The conduction band of Ta0.5Hf0.5N0.5O1.5 lies 2.27 eV above its valence band.

How wide is the band gap in LiNb0.55Ta0.45O3? It's 3.97 eV.

The band gap of Ta3Ir is 0 eV, as it is metallic.

Another example is RbWTaO6, with a band gap of 3.8 eV.

With a band gap of 2.2 eV, CsTaN2 is a semiconductor.

What is the band gap of TaGe0.5Si1.5? It has none, as it is a metal.

Another example is barium yttrium tantalate (Ba2YTaO6), with a band gap of approximately 4.6 eV.

For tantalum disilicide (TaSi2), the band gap is zero.

Consider Nb0.78Ta0.22CuO3, which has a band gap of around 1.97 eV.

The band gap of tantalum trialuminide (TaAl3) is 0 eV, as it is metallic.